The conduction band of Cu1.97Zn0.98Ge0.09Si0.93Se4 lies 2.04 eV above its valence band.

Ba2ZnCu2(SeO)2 is known to have a gap of 2.22 eV.